The accepted value for the band gap of CsAu is 2.5 eV.

V₃Au is a metal, with no band gap.

NdAl₄Ge₂Au is metallic, so its band gap is 0 eV.

For Ti₃Au, the band gap is zero.